In0.91Ga0.09As has a 0.47 eV band gap. Ba₂As₂Se₅ is known to have a band gap of about 1.45 eV. Titanium monoarsenide has no band gap: it is a metal. Arsenic (As) is a narrow-gap material whose band gap is 0.3 eV.